Some typical values of the band gap are 3.72 eV for alane, 6.42 eV for CH6BF4N3, 7.0 eV for KDP, 5.06 eV for Na2HC3N3O3, 3.71 eV for H4Pb3C4Br4O4, 1.58 eV for C24H56BiI9N4, 2.53 eV for C16H24Cl4CuN2, 2.0 eV for dimagnesium cobalt pentahydride, 1.7 eV for Cs4HgSe4HO0.5 and 3.8 eV for U3F12(H2O).